composition	magnetic order (lab-measured)
CePd2P2 (I4/mmm, ThCr2Si2-type tetragonal)	ferromagnetic
CeSiI (P-3m1, incommensurate, with k near (0.28, 0, 0.19), at 1.6 K, by neutron diffraction, on a powder)	antiferromagnetic
CoB (Pnma)	none
NdCrO4 (I41/amd, of the Nd moments, with both Nd and Cr moments ordered, at 2 K, by neutron diffraction, on a powder, for Nd)	antiferromagnetic
MgNi3C (Pm-3m)	none
LiYbF4 (I41/a, with k = (1, 0, 0), at 0.05 K, by neutron diffraction, on a powder)	antiferromagnetic
NdMn1.4Co0.6Si2 (I4/mmm, ThCr2Si2-type tetragonal, 40 K)	antiferromagnetic
Cu2H3ClO3 (P21/c, at low temperature)	antiferromagnetic
SmMn2Ge2 (I4/mmm, tetragonal ThCr2Si2-type)	ferromagnetic
UAs2 (P4/nmm, tetragonal anti-Cu2Sb type)	antiferromagnetic
NdGaO3 (Pnma, by neutron diffraction, on a powder, at low temperature)	antiferromagnetic
IrSnU (P-62m)	ferromagnetic
URhGe (Pnma, orthorhombic TiNiSi-type)	ferromagnetic
GdCo4B (P6/mmm, from the magnetisation's temperature dependence)	ferrimagnetic
CoF3 (R-3c, in a G-type pattern)	antiferromagnetic
YbB2 (P6/mmm, down to 1.8 K, from a drop in susceptibility, on a sintered polycrystal)	antiferromagnetic
CaFe2As2 (I4/mmm, in stripes that alternate between layers, in an orthorhombic phase, at 10 K, by neutron diffraction, on a single crystal)	antiferromagnetic
UGa3 (Pm-3m, AuCu3-type cubic)	antiferromagnetic
Fe8N (I4/mmm)	ferromagnetic
DyGeAu (P63mc, in a canted pattern, by resonant x-ray diffraction, on a single crystal, at low temperature)	antiferromagnetic
GdI2 (P63/mmc, powder)	ferromagnetic
Ni3S2 (R32, at low temperatures, from the magnetic susceptibility, on a single crystal and polycrystals)	none
MnO3Sc (P21/c, down to 2 K, by heat capacity and magnetisation)	antiferromagnetic
TbB4 (P4/mbm, non-collinear and nearly planar, at low temperature)	antiferromagnetic
MnO2 (P42/mnm, in a screw-type helix, at low temperature)	antiferromagnetic
MgNdSn (I4/mmm, in a commensurate pattern, by neutron diffraction, on a powder)	antiferromagnetic
Tb0.5La0.5Cu2 (Imma, 5 K)	antiferromagnetic
Fe3Pt (Pm-3m, by neutron diffraction, on a powder)	ferromagnetic
Ce2Cu2In (P4/mbm, down to 1.7 K, from the magnetic susceptibility, on a polycrystal)	antiferromagnetic
Mg6Ni16Si7 (Fm-3m, down to 5 K, from the magnetic susceptibility, on a polycrystal)	none
CuCrP2S6 (P21/c, of the Cr moments, at 1.8 K, by magnetisation, on a single crystal, for Cr)	antiferromagnetic
Cs2Cu3SnF12 (P21/c, monoclinic distorted kagome (low temperature))	antiferromagnetic